Bandgap
- GaNb₄Se₈: 0.12 eV
- Ga0.2In0.8Sb: 0.23 eV